What is the band gap of LaNi₂P₂? It has none, as it is a metal. The conduction band of LiMgP0.83V0.17O4 lies about 3.9 eV above its valence band. The band gap of As0.19P0.81 is 0.2 eV. Na₃InP₂ has a 1.37 eV band gap.